Laboratory data

[lab-measured] CrPt3 (Pm-3m, film, 20 nm): Strain-induced uniaxial magnetic anisotropy constant Ku (positive = easy axis along the film normal) of a 20 nm L12 CrPt3 film annealed at 850 degC on fused quartz. The authors ascribe the in-plane strain to thermal-expansion mismatch with the substrate and do not give its amount. The film is not an epitaxial (110) one: value = 5 1e6 erg/cm3